It takes 1.99 eV to lift an electron across the band gap of In0.4Ga1.6HgSe4.

CuSe2 is a metal (Eg = 0 eV).

How wide is the band gap in PbSeO3? It's around 3.17 eV.

The conduction band of LaS0.108Se0.892F lies 2.23 eV above its valence band.

YbSe possesses a band gap of 1.35 eV.

WSe2 has a 1.2 eV band gap.